Band gap
- Bi2ZnOB2O6: 3.03 eV
- Sr3BiN: 0.89 eV
- Cs3Bi1.6Sb0.4Br9: 2.52 eV
- lithium bismuthide (Li3Bi): 0.7 eV
- BiOBr0.125I0.875: 1.75 eV
- bismuth telluroiodide: 0.38 eV
- LaOBiS2: 1.0 eV
- Sr2F2Bi0.667S2: 1.85 eV
- U3Bi4Ni3: 0.1 eV
- BiCuTeO: 0.4 eV